Experimental results

Experiments find that CsCoF4 (I-4c2) has a unit cell of a = 12.448 Å, c = 12.928 Å, 16.69 Å³ per atom.
Experiment gives Zn0.6687Fe0.3313S (P63mc) a unit cell of a = 3.839 Å.
Experiments find that CoH15PdN5Cl5 (Pna21) has a unit cell of a = 16.344 Å, b = 9.424 Å, c = 7.968 Å, 11.36 Å³ per atom.
Experiments find that CeMn2Ge1.6Si0.4 (I4/mmm, ThCr2Si2-type tetragonal, 4 K) has a unit cell of a = 4.099 Å.